Cu(NCS)2 is a semiconductor with a band gap of approximately 1.3 eV.

The accepted value for the band gap of Cs3Cu2I5 is approximately 3.8 eV.